Lanthanum hafnium oxynitride (LaHfO₂N) and La₄Ge₃S₆O₆ have forbidden gaps of 3.35 and 3.67 eV, respectively.

LaNiSn is metallic, so its forbidden gap is 0 eV.

LaPtSi is a metallic conductor, and has no forbidden gap.